Some typical values of the band gap are 1.66 eV for Tl0.9In0.9Sn0.1Se2, 3.2 eV for CdAlInS4, 1.77 eV for Ba3In2Cu2S2O5, 1.89 eV for Ga0.85In0.15Se, 1.35 eV for indium(III) phosphide and 0.65 eV for tetraindium triselenide.